Ba2SnSe3F2 (Eg = 2.49 eV) is a semiconductor. Rhenium sulfide selenide is a semiconductor whose band gap is around 1.39 eV. How wide is the band gap in AgInGeSe4? It's about 1.58 eV. Pb0.91Ge0.09Se is a narrow-gap material. Its band gap is around 0.28 eV.